composition	unit cell (experimental)
LaVO4 (I41/amd)	a = 7.458 Å, c = 6.542 Å
Ti3SiC2 (P63/mmc)	a = 3.074 Å, c = 17.68 Å, 12.06 Å³ per atom
Pr2Zn17 (R-3m)	a = 9.071 Å, c = 13.259 Å, 16.58 Å³ per atom
Lu(SiRu)2 (I4/mmm)	a = 4.136 Å, c = 9.417 Å
C22H23NO4 (P-1, 173 K)	9.57 Å³ per atom
Ge1.3Sn0.7Sb2Te5 (P-3m1, 9P layered trigonal)	a = 4.258 Å, c = 17.366 Å
Ho(HO)3 (P63/m)	a = 6.266 Å, c = 3.553 Å
Ni2Te3O8 (C2/c, powder)	b = 5.199 Å
Li2AlPd (F-43m)	a = 6.033 Å, 13.72 Å³ per atom
Li2C2O6NH5S (Pna21, 293 K)	a = 16.423 Å, b = 5.005 Å, c = 7.654 Å, 9.25 Å³ per atom
LiAlTe2 (I-42d)	a = 6.351 Å, c = 11.691 Å
GaTaO4 (P2/c, powder)	a = 4.594 Å, b = 5.572 Å, c = 4.968 Å
NdZnPO (R-3m)	a = 3.977 Å, c = 30.975 Å
H2C2NO (P-1, 300 K)	9.57 Å³ per atom
RbSm3F10 (Fm-3m, 293 K)	a = 11.858 Å, 14.89 Å³ per atom
YbBi2ClO4 (P4/mmm, powder, tetragonal P4/mmm, 30 K)	a = 3.82 Å, c = 8.817 Å
Nd3GaO6 (Cmc21)	a = 9.182 Å, b = 11.54 Å, c = 5.575 Å, 14.77 Å³ per atom
InI3O9 (R-3, 293 K)	a = 9.77 Å, c = 14.179 Å, 15.03 Å³ per atom
Tm8CoIn3 (P63mc, powder)	a = 10.186 Å, c = 6.846 Å
C10H14CoN4O8 (P-1, 100 K)	9.49 Å³ per atom
ZrSnF6 (P2/c, 295 K)	a = 6.612 Å, b = 5.25 Å
ZnFe2O4 (Fd-3m, powder)	a = 8.442 Å
LaFePO (P4/nmm, powder)	a = 3.957 Å, c = 8.507 Å
Ce2Al2SiGe (I41md)	a = 4.266 Å, c = 14.631 Å